## BaFeO3 (R3m, 293 K)
Measured results
unit cell: a = 5.691 Å, c = 27.981 Å, 13.08 Å³ per atom

## HoTlPd (P-62m)
Measured results
unit cell: a = 7.727 Å, c = 3.722 Å, 21.38 Å³ per atom

## C8H20NFeCl4 (P63mc, powder, hexagonal room-temperature phase, 300 K)
Measured results
unit cell: a = 8.218 Å, c = 13.203 Å

## Sn0.99Al0.01O2 (P42/mnm, nanostructure)
Measured results
unit cell: a = 4.739 Å, c = 3.185 Å

## CsVF6 (R-3, powder)
Measured results
unit cell: c = 8.04 Å

## PrGaGe (I41md, powder, LaPtSi-type tetragonal, 300 K)
Measured results
unit cell: a = 4.26 Å, c = 14.521 Å

## Au0.76Co0.24 (Fm-3m, nanostructure)
Measured results
unit cell: a = 4.004 Å

## TiBr3 (P63/mcm, powder)
Measured results
unit cell: a = 6.595 Å, c = 6.095 Å

## Zn2SnO4 (Fd-3m, powder, inverse spinel)
Measured results
unit cell: a = 8.657 Å

## TiO2 (I41/amd, powder)
Measured results
unit cell: a = 3.791 Å, c = 9.523 Å

## H2 (P63/mmc)
Measured results
unit cell: a = 3.783 Å

## C2H5O3N5 (Cc, 293 K)
Measured results
unit cell: 10.00 Å³ per atom

## C8H4MnO4 (P2/c, 296 K)
Measured results
unit cell: 10.66 Å³ per atom

## PdH (Fm-3m, powder, 100 K)
Measured results
unit cell: a = 4.095 Å

## BaTe2H2O8 (P21/c, 295 K)
Measured results
unit cell: 12.87 Å³ per atom

## KBa2P5O15 (Pc)
Measured results
unit cell: 14.83 Å³ per atom

## KC4O3N2H4Br (P21/c, 298 K)
Measured results
unit cell: 12.91 Å³ per atom

## Sc0.9Nb0.1Fe2 (P63/mmc, 300 K)
Measured results
unit cell: a = 4.964 Å, c = 8.115 Å

## Cu2GeSe3 (Imm2, powder)
Measured results
unit cell: a = 11.863 Å, b = 3.954 Å, c = 5.485 Å

## C10H7N (P-1, 293 K)
Measured results
unit cell: 9.23 Å³ per atom

## C14H9N3 (P-1, 273 K)
Measured results
unit cell: 10.11 Å³ per atom

## C8H4F2IN2 (P-1, 100 K)
Measured results
unit cell: 13.42 Å³ per atom

## Rh17S15 (Pm-3m, powder, cubic miassite type)
Measured results
unit cell: a = 9.909 Å

## Cs2UPt3Se6 (Fmmm, 100 K)
Measured results
unit cell: a = 10.09 Å, b = 15.386 Å, c = 17.588 Å, 28.44 Å³ per atom

## C6H19PO7N4 (P21, 130 K)
Measured results
unit cell: 8.41 Å³ per atom

## BaSr2Mn2(Si2O7)2 (C2)
Measured results
unit cell: a = 14.59 Å, b = 7.769 Å, c = 5.141 Å

## Pr(OH)3 (P63/m)
Measured results
unit cell: a = 6.456 Å, c = 3.769 Å

## C16H28Cl2Pt (P-1, 293 K)
Measured results
unit cell: 8.94 Å³ per atom

## HoSi2Pd2 (I4/mmm)
Measured results
unit cell: a = 4.16 Å, c = 10.022 Å, 17.34 Å³ per atom

## RbCeO2 (R-3m, powder, alpha-NaFeO2 type delafossite, 300 K)
Measured results
unit cell: a = 3.695 Å, c = 19.601 Å

## LaTiGe3 (P63/mmc, powder)
Measured results
unit cell: a = 6.3 Å, c = 5.915 Å

## GdRh3B (Pm-3m, powder)
Measured results
unit cell: a = 4.183 Å